Sb2S3 (Pnma, powder, orthorhombic Pnma, 300 K): B1g(5), linear coefficient below 5 GPa by measurement -> value -1.1 cm-1/GPa